OsV3 is a metal, with no gap.

The gap of vanadium arsenide (VAs) is 0 eV, as it is metallic.